Consider Pb2.2Sn0.8O4, which has a band gap of 2.5 eV.

The conduction band of PbSbO2I lies 2.48 eV above its valence band.